C10H16I4N2PbS2 (Pbca, orthorhombic Ruddlesden-Popper, high-temperature phase, 300 K) by measurement -> unit cell c = 29.08 Å
C6H5O2NS3 (P21/c, 150 K) by measurement -> unit cell 12.37 Å³ per atom
K4Br2O (I4/mmm) by measurement -> unit cell a = 5.145 Å, c = 16.527 Å, 31.25 Å³ per atom
Sr0.8Ba1.2CoO2Cu2S2 (I4/mmm, 298 K) by measurement -> unit cell a = 4.04 Å, c = 18.402 Å
PH3O4 (P212121, 295 K) by measurement -> unit cell a = 4.587 Å, b = 8.423 Å, c = 14.265 Å, 8.61 Å³ per atom
NiH6Au2C4N6 (C2/c, 90 K) by measurement -> unit cell 14.01 Å³ per atom
In7Pt3 (Im-3m, 293 K) by measurement -> unit cell a = 9.427 Å, 20.95 Å³ per atom
Nb2SC (P63/mmc, powder, 293 K) by measurement -> unit cell a = 3.279 Å, c = 11.49 Å